CsPb2Cl1.77Br3.23
Band gap: 3.91 eV

CLYB
Band gap: 5.7 eV

CsTl0.84Cl3
Band gap: 2.5 eV

Cs3Sb1.86Bi0.14Cl9
Band gap: 2.88 eV

Cs2KBiCl6
Band gap: 3.35 eV

tricesium antimonide (Cs3Sb)
Band gap: 1.6 eV

CsSbS6
Band gap: 2.25 eV

CsPbCO3F
Band gap: 4.15 eV

CsTaGeS5
Band gap: 1.99 eV

CsInSn2Se6
Band gap: 1.78 eV